| Crystal | Eg (eV) |
|---|---|
| MnB | 0 |
| OsB₂ | 0 |
| LuNi₂B₂C | 0 |
| BS | 3.1 |